The bandgap of CuTeBr (1.4 eV) is narrower than that of Zn0.88Mn0.12Te (2.32 eV). The valence and conduction bands of RuSbTe are separated by 0.5 eV. For ZnSe0.5Te0.5, Eg = 2.3 eV. The valence and conduction bands of Bi1.1Sb0.9Te2S are separated by 0.36 eV. Cs₂TeBr₆ exhibits a bandgap of 2.2 eV. Hg₃Te₂Br₂ possesses a bandgap of about 2.7 eV. The bandgap in CsBi₄Te₆ amounts to around 0.1 eV. The bandgap of Cd0.95Be0.05Te (1.64 eV) is narrower than that of NdCuTeO (2.26 eV).